Values from experiment

formula	value (measured) [at% Cu]
SnTe (Fm-3m): Approximate solubility limit of Cu added to Sn-deficient Sn0.984Te (about 0.8 at% cation vacancies), annealed at 820 K; the lattice constant rises with Cu up to this content and then levels off	0.4